| Material | E_g (eV) |
|---|---|
| CuHgSCl | 1.52 |
| Cd4HgTe5 | 1.05 |